| Compound | Band gap (eV) |
|---|---|
| CuBi(WO4)2 | 1.8 |
| sodium bismuthate(V) | 2.6 |